Bandgap
- Ca0.98Mg0.02TiO3: 3.44 eV
- Eu(MgBi)2: 0.3 eV
- MgB7: 1.9 eV
- Mg2PN3: 5.0 eV
- Mg3Sb1.1Bi0.9: 0.24 eV
- LaMg0.6667Ta0.3333O3: 4.6 eV